Table 4. Band-gap energy of some solids
Material	$E_g$ (eV)
Ag3AuSe2	0.9
CsAgCl2	4.17